| Crystal | E_g (eV) |
|---|---|
| ZrSe₃ | 1.1 |
| Sb₂Zr₃ | 0 |
| RbCuZrSe₃ | 0.95 |
| Zr₅Sn₃ | 0 |